Table 7. Energy gap of some solids
Material	$E_g$ (eV)
GaMo3	0
Ga1.2In0.8O3	3.82
Ga0.85In0.15Se	1.89
Gd3Ga5O12	5.7